As measured, GaN (P63mc, wurtzite, 303 K) is found to have an elastic constant C44 of 98 GPa.
As measured, SiO2 (P43212) is found to have an elastic constant C44 of 67.2 GPa.
RbMnF3 (Pm-3m, 300 K) was studied experimentally, and its elastic constant C44 equals 31.93 GPa.
As measured, Fe0.394Ni0.606 (Fm-3m, 4 K) is found to have an elastic constant C44 of 118.4 GPa.
Fe82.33Ga17.6C0.07 (Im-3m) was studied experimentally, and its elastic constant C44 equals 121.3 GPa.
K2PtBr6 (Fm-3m) was studied experimentally, and its elastic constant C44 equals 8.5 GPa.
As measured, LiH (Fm-3m) is found to have an elastic constant C44 of 42.4 GPa.
AgCl (Fm-3m, 300 K) was studied experimentally, and its elastic constant C44 equals 6.18 GPa.
As (R-3m, 295 K) was studied experimentally, and its elastic constant C44 equals 22.57 GPa.
GaPO4 (P3121) was studied experimentally, and its elastic constant C44 equals 37.7 GPa.
Ti5Si3 (P63/mcm, hexagonal Ti5Si3, 298 K) was studied experimentally, and its elastic constant C44 equals 93 GPa.
Ni3.04Al0.88Ta0.08 (Pm-3m, 5 K) was studied experimentally, and its elastic constant C44 equals 130 GPa.
RbI (Fm-3m) was studied experimentally, and its elastic constant C44 equals 2.778 GPa.
KP(HO2)2 (I-42d, 295 K) was studied experimentally, and its elastic constant C44 equals 12.5 GPa.
CeO2 (Fm-3m) was studied experimentally, and its elastic constant C44 equals 60 GPa.
As measured, B5.6C (R-3m) is found to have an elastic constant C44 of 164.8 GPa.